Values from experiment

| compound | cohesive energy [eV per atom], experimental |
|---|---|
| LiH (Fm-3m, with the zero-point energy taken out) | 2.49 |
| Ag (Fm-3m, with the zero-point energy taken out) | 2.96 |
| LiCl (Fm-3m, with the zero-point energy taken out) | 3.59 |
| Si (Fd-3m, with the zero-point energy taken out) | 4.68 |